NdNiO₃ is a narrow-gap material. Its bandgap is 0.2 eV. CeNi is metallic, so its bandgap is 0 eV. Nickel monoaluminide (NiAl) is metallic, so its bandgap is 0 eV. For CdCNi₃, the bandgap is zero. The bandgap of nickel phosphorus triselenide (NiPSe₃) is around 1.2 eV. La₆Ni₆P₁₇ has a bandgap of 0 eV. It is a metal. Barium nickel tungstate (Ba₂NiWO₆)'s bandgap is about 3.2 eV. Trinickel phosphide (Ni₃P) is metallic, so its bandgap is 0 eV. Ce₇Ni₃ is metallic, so its bandgap is 0 eV. What is the bandgap of Cu0.75Ni0.25? It has none, as it is a metal.